Table 7. Bandgap of some solids
Material	E_g (eV)
Ir3La	0
IrS2	0.9
UIr2Zn20	0
CeIr2	0
Ir6In32S21	1.48
CeIrGe3	0
Na2IrO3	0.42
UIrSi3	0
SrIr4In2Ge4	0.25
EuIr2Si2	0